| Compound | Eg (eV) |
|---|---|
| URhGe | 0 |
| UO2 | 2.1 |
| UAs2 | 0 |
| U2SnRh2 | 0 |
| UIr2 | 0 |
| V3O5 | 0.62 |